| Compound | Band gap (eV) |
|---|---|
| BaNbO(IO3)5 | 3.64 |
| InSbMoO6 | 2.9 |
| Lu0.5Nd0.5VO4 | 3.65 |
| BiSbYO4Cl | 2.35 |
| LiVCuO4 | 2.15 |
| ZrSiO4 | 6.5 |